Band gap
- Hg0.85Mn0.15Se: 0.41 eV
- MnCdTe2: 2.1 eV